The accepted value for the band gap of GeI₂ is 2.59 eV.

What is the band gap of Ce(AgGe)₂? It has none, as it is a metal.

Hf₃Ge₂ is a metal (E_g = 0 eV).

The band gap is 2.53 eV in Na₄MgGe₂Se₆, against 0.8 eV in GeAs.

RbTaGeS₅ is characterized by a band gap of 1.92 eV.